| Compound | E_g (eV) |
|---|---|
| Hg₃NbF₆ | 0 |
| gadolinium sulfofluoride (GdSF) | 2.53 |
| aluminium fluoride | 11.0 |
| tantalum dioxide fluoride (TaO₂F) | 4.1 |
| U₃F₁₂(H₂O) | 3.8 |
| Ba₂SnS₃F₂ | 3.21 |